Measured properties

By experiment, one obtains for Cs2SnCl6 (Fm-3m, powder, diffuse reflectance) an optical gap of 4.89 eV.